The band gap is 1.12 eV for europous oxide (EuO), 2.0 eV for CsEuAsS3, 0 eV for EuIr2Si2 and 0 eV for Be13Eu.